By experiment, one obtains for Li2IrO3 (Fddd, roughly, from the magnetic susceptibility) a Curie-Weiss temperature of 40 K.

Measurements on Mn2Mo3O8 (P63mc, from the magnetic susceptibility, on a polycrystal, for Mn) yield a Curie-Weiss temperature of -132.5 K.

By experiment, one obtains for GdCrO4 (I41/amd, fitted between 30 K and room temperature, from the magnetic susceptibility, on a powder) a Curie-Weiss temperature of 21.2 K.

Measurements on LiNiO2 (R-3m, with a little nickel in lithium's place, from the magnetic susceptibility, on a powder) yield a Curie-Weiss temperature of 29 K.

By experiment, one obtains for GdIn3 (Pm-3m, from the magnetic susceptibility, on a single crystal) a Curie-Weiss temperature of -105.2 K.